Bi₄B₂O₉ has a bandgap of around 3.02 eV. $E_g$(BiCoO₃) = 1.7 eV.